- Yb2Ti2O7 (Fd-3m): unit cell (measured) a = 10.091 Å, 11.68 Å³ per atom
- CrNiAs (P-62m): unit cell (measured) a = 6.102 Å, c = 3.654 Å, 13.09 Å³ per atom